For BaZnSnS₄, E_g = 3.25 eV.

Ag0.25Zn0.75 is a metal (E_g = 0 eV).

Sr₂ZnCu₂(SO)₂ possesses a band gap of 2.7 eV.

Zinc rhodate has a 2.2 eV band gap.

The band gap of Zn₂Te₃O₈ is about 3.75 eV.

UCo₂Zn₂₀ has no band gap: it is a metal.

The conduction band of ZnGa₂GeN₄ lies about 3.02 eV above its valence band.

Take the band gap of zinc orthogermanate to be about 4.68 eV.

E_g(zinc molybdate (ZnMoO₄)) = 3.22 eV.

Take the band gap of CsZnYSe₃ to be 2.41 eV.